The bandgap is 1.08 eV for Tl2Sn(AsSe3)2, 0 eV for CeIrSn, 2.3 eV for MgSnN2, 2.38 eV for K2Na2Sn3S8, 1.41 eV for Sn3Se5S, 0.26 eV for CdSnAs2, 2.16 eV for Rb2Sn2S8, 0 eV for In3Sn, 0 eV for V3Sn and 1.57 eV for BaCu2Ge0.3Sn0.7Se4.